| Crystal | $E_g$ (eV) |
|---|---|
| Sr₂ZnCu₂(SeO)₂ | 2.16 |
| LaOCuS | 3.1 |
| Cu1.92Zn0.98Ge0.18Si0.85Se4 | 1.95 |
| CuSm₃GeS₇ | 2.29 |
| CuInTe₂ | 0.95 |
| KCu₃S₂ | 1.46 |
| Cu₃V₂O₈ | 2.0 |
| CuTa₂O₆ | 2.4 |
| Ba₃Fe₂O₅Cu₂S₂ | 1.03 |
| CuAl0.5Ga0.5O2 | 2.84 |